KZrCuSe3 exhibits a band gap of approximately 0.9 eV.

Bi2TeSe2 is a narrow-gap material whose band gap is 0.25 eV.